What is the band gap of Ni₃B? It has none, as it is a metal.

LaNi₅ is a metallic conductor, and has no band gap.

YbNi₂Ge₂ is a metallic conductor, and has no band gap.

NiMoO₄ (C2/m) is a semiconductor whose band gap is 2.2 eV.